formula, source, electronic permittivity
RbI (Fm-3m), measured, 2.6
"UO2 (Fm-3m, 295 K)", measured, 5.2